Bandgap
- Sr₂ScO₃CuS: 3.17 eV
- CdSc₂S₄: 2.3 eV
- Cs₂NaScI₆: 3.1 eV
- Os₂Sc: 0 eV
- scandium diboride: 0 eV
- NiSc₂: 0 eV
- Sr₃Sc₂Cu₂Se₂O₅: 2.9 eV
- scandium: 0 eV
- ScCuCa0.05O2: 3.93 eV
- ScGa₃: 0 eV